Yb(MnSb)2 is a narrow-gap material. Its band gap is 0.4 eV.

Li2MnO3 ($E_g$ = 2.17 eV) is a semiconductor.

MnTe is characterized by a band gap of 1.3 eV.

Mn3P is a metal ($E_g$ = 0 eV).

$E_g$(Ba2Mn2Sb2O) = 0.59 eV.

Another example is MnS2, with a band gap of around 2.0 eV.